Cs2SnCl2.57Br3.43
Band gap: 3.51 eV

Cs2Sn0.5Ti0.5Br6
Band gap: 1.82 eV

Cs1.96K0.04AgBiBr6
Band gap: 1.75 eV

Pb2.8SBr1.8I1.9
Band gap: 2.29 eV

bismuth(I) bromide (BiBr)
Band gap: 0.22 eV

Cs3Bi2Br6.75Cl2.25
Band gap: 2.67 eV

InSb2Se4Br
Band gap: 1.35 eV

BiI0.3Br0.7
Band gap: 0.2 eV

CsPbBr1.8Cl1.2
Band gap: 2.53 eV

Cs3Bi2Br4.44I4.56
Band gap: 2.13 eV